Table 1. Band gap of some solids
Material	E_g (eV)
K2Na2Sn3S8	2.38
Cu3NbS3.2Se0.8	2.43
RbEuAsS3	2.0
CsGaS3	2.78
NaSn0.5Fe0.5S2	1.5
Pb5S2I6	1.8